It takes 4.04 eV to lift an electron across the band gap of Sr₅Nb₄O₁₅.

Nb₂O₅ is a wide-gap material with a band gap of about 3.4 eV.